Cu2.09Zn1.06Ge0.95Se4 has a gap of about 1.31 eV. CePt4Ge12 is a metal ($E_g$ = 0 eV). What is the gap of Ge38Sb8I8? It is 1.16 eV. Ag2SrGeS4 is a semiconductor whose gap is 1.73 eV. CeNi2Ge2 has no gap: it is a metal. YGe is a metallic conductor, and has no gap.